Going from mercury indium selenide to SnS1.7Se0.3, the band gap rises from 1.45 eV to 1.87 eV.

Pr₄Se₃O₄ is known to have a band gap of 1.87 eV.

Hg₃Se₂Br₂ is characterized by a band gap of about 2.22 eV.

For Sr₂SnSe₃F₂, the band gap is around 2.24 eV.

The band gap in GaSe0.7Te0.3 amounts to around 1.79 eV.

Tl₄SnSe₄ possesses a band gap of about 1.5 eV.

LaS0.813Se0.187F exhibits a band gap of around 2.53 eV.

Scandium sesquiselenide ($E_g$ = 2.13 eV) is a semiconductor.

For Gd₂SeO₂, $E_g$ = 3.6 eV.